[lab-measured] Rb2NaTmCl6 (P4/nbm): unit cell = a = 10.53 Å, c = 10.599 Å, 29.38 Å³ per atom
[lab-measured] LaNi5 (P6/mmm): unit cell = a = 4.962 Å, c = 4.008 Å, 14.24 Å³ per atom
[lab-measured] Mn4Be3Si3SO12 (P-43n): unit cell = a = 8.236 Å, 12.14 Å³ per atom
[lab-measured] C7H7NO2 (Pc, 100 K): unit cell = 9.19 Å³ per atom
[lab-measured] SbRu2C6Cl7O6 (P21/c): unit cell = 21.08 Å³ per atom
[lab-measured] LuIr2 (Fd-3m): unit cell = a = 7.443 Å, 17.18 Å³ per atom
[lab-measured] PrFeAsO (P4/nmm, powder, tetragonal ZrCuSiAs type, 300 K): unit cell = a = 3.986 Å, c = 8.618 Å
[lab-measured] CsSn2Cl5 (I4/mcm): unit cell = a = 8.153 Å, c = 14.882 Å